Rb₂Ba(MoO₄)₂ possesses a band gap of about 4.4 eV.

RbCl has a band gap of 8.29 eV.

Rb₂Cd(SeO₃)₂ is known to have a band gap of 4.75 eV.

Another example is Rb₂Hg₆S₇, with a band gap of around 1.55 eV.